Some typical values of the bandgap are 3.9 eV for Sr2Nb2O7 and 5.9 eV for BaTeH2(OF2)2.